| Compound | $E_g$ (eV) |
|---|---|
| Fe2Ge2Yb | 0 |
| CrFeO3 | 1.67 |
| FeBe2 | 0 |
| Co0.6Zn0.4Fe2O4 | 1.32 |